The band gap of YCuTe2 is approximately 0.6 eV.

Yttrium monoselenide has a band gap of 0 eV. It is a metal.

What is the band gap of Os2Y? It has none, as it is a metal.

AgY is a metal, with no band gap.

Y2AlGe3 is a metal, with no band gap.

Re2Y is metallic, so its band gap is 0 eV.